The accepted value for the band gap of Li3VO4 is 3.87 eV. V3Ir is a metallic conductor, and has no band gap. Zn3V2TeO10's band gap is 2.96 eV. For Pd2SnU2, the band gap is zero. U3Bi4Ni3 possesses a band gap of 0.1 eV. UB2 is metallic, so its band gap is 0 eV.